The energy gap of K₂V₃O₈ is 0.5 eV.

What is the energy gap of KCu₄S₃? It has none, as it is a metal.

Consider K₂Ti₆O₁₃, which has an energy gap of around 3.5 eV.

KSb is a semiconductor with an energy gap of 0.9 eV.

KBiO₃ ($E_g$ = 2.04 eV) is a semiconductor.

K₂SbF₂Cl₃ exhibits an energy gap of around 4.01 eV.

KHg is a metal, with no energy gap.

Cs₂KBiCl₆ and KBe₂BO₃F₂ have energy gaps of 3.35 and 8.43 eV, respectively.

It takes approximately 1.72 eV to lift an electron across the energy gap of KEuSiS₄.